| Material | Band gap (eV) |
|---|---|
| Bi2O3 (α) | 2.85 |
| Nb3Bi | 0 |
| BiBr0.5I0.5 | 0.1 |
| Bi2Ga4O9 | 2.75 |
| Si3(BiO3)4 | 4.35 |
| Bi1.5Sb0.5YO4Cl | 2.1 |
| CsBi2 | 0 |
| Dy2O2Bi | 0 |
| Bi4B2O9 | 3.02 |
| Mn(BiTe2)2 | 0.17 |